NaBa4Ge3S10Cl exhibits a bandgap of approximately 3.49 eV. BaNi2As2 is a metal, with no bandgap. Ba3SiSe5 exhibits a bandgap of about 2.58 eV. With a bandgap of around 2.57 eV, Ba2AlSbS5 is a semiconductor. Ba3Lu4O9 (E_g = 5.64 eV) is an insulator. How wide is the bandgap in Ba2Mg(BO2)6? It's 6.97 eV. The valence and conduction bands of Li2BaGeS4 are separated by 3.66 eV. Cu2BaGeS4's bandgap is approximately 2.49 eV. Ba2N has no bandgap: it is a metal. Sr0.98Ba0.02SnO3 possesses a bandgap of approximately 3.97 eV.